ZnTe (F-43m, film) | measured | refractive index 2.72
SrMoO4 (I41/a, at 600 nm, in the basal plane) | measured | refractive index 1.9064
GaS (P63/mmc, at 1000 nm, beta, hexagonal layered, in the basal plane, 300 K) | measured | refractive index 2.65
CaCO3 (R-3c, powder, at 589 nm, in the basal plane) | measured | refractive index 1.659
CsICl2 (R-3m, at 589 nm, in the basal plane) | measured | refractive index 1.611
CsI (Pm-3m, at 1000 nm, 293 K) | measured | refractive index 1.7572
Si3(BiO3)4 (I-43d) | measured | refractive index 2.06
K2Mn2S3O12 (P213, powder, at 589 nm) | measured | refractive index 1.576